Consider MgF2, which has a band gap of around 12.2 eV. Another example is Sn3PO4F3, with a band gap of approximately 4.31 eV. LaSF possesses a band gap of 2.8 eV. It takes about 8.2 eV to lift an electron across the band gap of InF3.